Some typical values of the band gap are 2.6 eV for YbV₂BiO₈, 3.8 eV for Ba₃(VO₄)₂, 3.75 eV for strontium orthovanadate (Sr₃V₂O₈) and 3.8 eV for Rb₂LiVO₄.